The bandgap is 0 eV for Cr, 0 eV for K2Cr3As3, 0 eV for Cr3Ru and 2.36 eV for Sr2CrNbO6.